Table 6. Energy gap of some solids
Material	Eg (eV)
tristrontium magnesium disilicate	5.96
lutetium oxide (Lu2O3)	5.5